UAsSe is a metal, with no band gap. UIr is a metal, with no band gap. UPdIn has a band gap of 0 eV. It is a metal. UPd2Ga is a metal ($E_g$ = 0 eV). UPd2Al3 is a metal, with no band gap. UIn3 has no band gap: it is a metal.